Band gap
- HfS0.8Se1.2: 1.54 eV
- Cs₂ZnSn₃Se₈: 2.12 eV